composition, source, unit cell
HfNI (Pmmn), lab-measured, "b = 3.694 Å, c = 9.382 Å"
Cs2NaAlF6 (R-3m), lab-measured, "a = 6.181 Å, c = 29.845 Å, 16.46 Å³ per atom"